antimony arsenide
Band gap: 0 eV

La₃Sb₄Au₃
Band gap: 0.15 eV

PtSbS
Band gap: 0 eV

InSbSe₃
Band gap: 1.1 eV

V₃Sb₂
Band gap: 0 eV

trimagnesium diantimonide (Mg₃Sb₂)
Band gap: 0.82 eV